The band gap of Cu3TbS3 (1.62 eV) is narrower than that of Cu0.65Ga0.615Ge0.375S2 (2.36 eV).

InCuSeS ($E_g$ = 1.2 eV) is a semiconductor.

What is the band gap of Cu2MgSiS4? It is around 3.2 eV.

What is the band gap of CuTeI? It is 1.4 eV.

UAuCu4 has no band gap: it is a metal.